Bandgap
- CsB3O5: 7.42 eV
- La2CaB10O19: 8.3 eV
- CrB2: 0 eV
- YAl3(BO3)4: 7.5 eV
- Ga4B2O9: 4.46 eV
- BP: 2.0 eV